Laboratory data

compound & method & unit cell \\
\hline
CaRh2Si2 (I4/mmm, powder) & experiment & c = 9.98 Å \\
CeCuGe (P63/mmc, polycrystal) & experiment & a = 4.3 Å, c = 7.95 Å \\
GaMo4Se8 (Imm2, 45 K) & experiment & a = 7.16 Å, b = 7.22 Å, c = 10.17 Å, 20.2 Å³ per atom \\
Cr1.76Mn0.24GaC (P63/mmc) & experiment & a = 2.89 Å, c = 12.61 Å \\
BaBi6P4O20 (P-1, 293 K) & experiment & 13.8 Å³ per atom \\
C10H8Br2CdN2 (C2/c, 294 K) & experiment & 12.6 Å³ per atom \\
H2C2N (P21/c, 305 K) & experiment & 10.6 Å³ per atom \\
Ni2MnIn (Fm-3m) & experiment & a = 6.07 Å \\
Co0.95Zn0.05Fe2O4 (Fd-3m, 295 K) & experiment & a = 8.39 Å \\
Fe2O3 (R-3c, powder) & experiment & a = 5.03 Å, c = 13.73 Å \\
BaU6O23 (Pna21) & experiment & a = 30.17 Å, b = 12.07 Å, c = 7.15 Å, 21.7 Å³ per atom \\
La0.6Li0.4Ti0.8Al0.2O3 (P4/mmm, tetragonal layered A-site ordered perovskite, 300 K) & experiment & a = 3.87 Å, c = 7.74 Å \\
Fe3O4 (Fd-3m, inverse spinel) & experiment & a = 8.39 Å \\
NdCrO4 (I41/amd) & experiment & a = 7.31 Å, c = 6.4 Å, 14.3 Å³ per atom \\
YbIr2Si2 (I4/mmm, powder, ThCr2Si2-type (I-type, body-centred tetragonal)) & experiment & a = 4.03 Å, c = 9.83 Å \\
Ca0.46Sr1.54PbGe2 (Pbam) & experiment & c = 4.59 Å \\
KMnBi (P4/nmm, powder, 295 K) & experiment & a = 4.75 Å \\
Ba2F2Fe2OS2 (I4/mmm) & experiment & a = 4.12 Å, c = 19.09 Å \\
GaAs0.87P0.13 (F-43m) & experiment & a = 5.63 Å \\
TmSb (Fm-3m) & experiment & a = 6.09 Å \\
HfSiIr (Pnma, polycrystal) & experiment & a = 6.52 Å, b = 3.91 Å, c = 7.35 Å \\
PH3O4 (P21/c, 295 K) & experiment & 10.1 Å³ per atom \\
C3H10O5NCl (C2/c, 150 K) & experiment & 8.6 Å³ per atom \\
CsFe2F6 (Pnma, 298 K) & experiment & a = 7.24 Å, b = 7.48 Å, c = 10.42 Å, 15.7 Å³ per atom \\
Er5Pd2In4 (Pbam, polycrystal, 295 K) & experiment & a = 7.95 Å, b = 17.98 Å \\
CaTiO3 (Pnma, 295 K) & experiment & a = 5.44 Å \\
ThAl (Cmcm) & experiment & a = 4.42 Å \\
Ni3Bi2S2 (C2/m) & experiment & 18.3 Å³ per atom \\
Cd2B2O5 (P1) & experiment & 11.7 Å³ per atom \\
CuIr2S4 (Fd-3m, powder, cubic spinel (Phase I), 300 K) & experiment & a = 9.87 Å \\
Al1.998Fe0.002SiO5 (Pnma) & experiment & b = 5.77 Å \\
CrSb (P63/mmc, powder, 295 K) & experiment & a = 4.12 Å, c = 5.47 Å \\